Experimental results

When TaTl3S4 (I-43m, optical absorption edge) is measured, the band gap is 2.7 eV.

When Hg3Te2Br2 (I213) is measured, the band gap is 2.5 eV.

Researchers measured Zn0.85Cr0.15O (P63mc, doped, wurtzite, UV-Vis diffuse reflectance) and found that its band gap is 3.09 eV.

When LiCu3TiTe4 (P-43m, powder, diffuse reflectance) is measured, the band gap is 1.34 eV.

Researchers measured TlTaS3 (Pnma, powder, chain structure of edge-sharing double octahedra, optical measurement) and found that its band gap is 0.78 eV.

When PbBiO2I (I4/mmm, powder, tetragonal, UV-Vis diffuse reflectance) is measured, the band gap is 1.92 eV.

When BaCu2SnS4 (P3121, at room temperature, from an excitonic fit of absorption, on a film) is measured, the band gap is 2.1 eV.

Researchers measured SnH5CI1.9Br1.1N2 (Amm2, film, wavelength of the band-edge photoluminescence peak) and found that its band gap is 1.7 eV.

When Li0.6Ag0.4GaS2 (I-42d) is measured, the band gap is 3.4 eV.

When AlN (P63mc, film, UV-visible reflectance) is measured, the band gap is 6.0 eV.

Researchers measured CsPb0.7Sn0.3I3 (Pnma, film, optical absorption) and found that its band gap is 1.43 eV.

When Na0.0781Ti0.9219O2 (I41/amd, nanostructure, UV-visible absorption) is measured, the band gap is 3.3 eV.

When Al0.12Ga0.38In0.5P (F-43m, photoluminescence peak, 300 K) is measured, the band gap is 2.03 eV.

When Li2In2GeS6 (Cc, powder) is measured, the band gap is 3.45 eV.

When HgGa2Se4 (I-4) is measured, the band gap is 1.95 eV.

When CuIn0.909Ga0.091Se2 (I-42d, nanostructure, room-temperature optical absorption) is measured, the band gap is 1.18 eV.